ZnGeGaN3 (E_g = 3.03 eV) is a wide-gap material.

For ZrZn2, the band gap is zero.

What is the band gap of Ba0.75Sr1.25ZnWO6? It is approximately 3.58 eV.

YbZnSn is a metal, with no band gap.

What is the band gap of zinc tin antimonide? It is 0.4 eV.

It takes 2.09 eV to lift an electron across the band gap of zinc metavanadate (ZnV2O6).